CdSiO3 is an insulator whose bandgap is around 5.1 eV.

The bandgap of PbSbO2I is 2.48 eV.

The bandgap of Sr2SnO4 is approximately 4.6 eV.

The conduction band of Cs2WO1.3Cl4.7 lies 1.35 eV above its valence band.

PdCoO2 is a metal ($E_g$ = 0 eV).

For Cu2O, $E_g$ = 2.1 eV.